With a band gap of 3.6 eV, Na₂Nb₄O₁₁ is a wide-gap material. NbTe₂ is a metallic conductor, and has no band gap. What is the band gap of Nb₃Rh? It has none, as it is a metal. LiNb0.55Ta0.45O3 exhibits a band gap of 3.97 eV. The band gap of Nb₂PdSe₅ is 0 eV, as it is metallic. LiNb0.94Ta0.06O3's band gap is around 3.87 eV. Consider CuNb₂O₆, which has a band gap of around 1.9 eV. NbO₂'s band gap is 0.88 eV. FeNb₂O₆ is a semiconductor. Its band gap is about 2.08 eV. $E_g$(NbI₅) = 1.0 eV.